CoSc has no band gap: it is a metal.

ScAlAu2 has no band gap: it is a metal.

The band gap is 5.4 eV in KSc(SeO3)2, against 1.51 eV in ScTlS2.

The conduction band of scandium(III) sulfide (Sc2S3) lies about 2.8 eV above its valence band.

The band gap in Ba3Sc2Cu2S2O5 amounts to 3.27 eV.

It takes approximately 1.1 eV to lift an electron across the band gap of trisodium antimonide.

The accepted value for the band gap of CsHgSbSe3 is 1.65 eV.

$E_g$(MgTi(NiSb)2) = 0.22 eV.

Ag3Sb has no band gap: it is a metal.